Li₂SnS₃ has a 2.38 eV energy gap.

Zr0.2Ti0.8S3 exhibits an energy gap of approximately 1.19 eV.

InS has a 1.9 eV energy gap.

Take the energy gap of Ba₃ScInO₅Cu₂S₂ to be 2.41 eV.

Take the energy gap of SnP₂S₆ to be around 2.3 eV.

Consider BiSCl, which has an energy gap of about 1.89 eV.